Band gap
- CdGa₂S₄: 3.44 eV
- CePt₂Sn₂: 0 eV
- CeRh₂As₂: 0 eV
- Ce₃PdIn₁₁: 0 eV
- CeORuP: 0 eV
- CeCoGe₂: 0 eV
- Ce₂TeO₂: 2.1 eV
- Ce₃Al: 0 eV
- CeCu₂Ge₂: 0 eV
- CeAl₄Ni: 0 eV